Tl0.8In0.8Sn0.2Se2 (E_g = 1.79 eV) is a semiconductor.

Take the bandgap of calcium indium sulfide (CaIn2S4) to be 1.98 eV.

For indium(II) sulfide, E_g = 1.9 eV.

The conduction band of lithium indium ditelluride (LiInTe2) lies 1.5 eV above its valence band.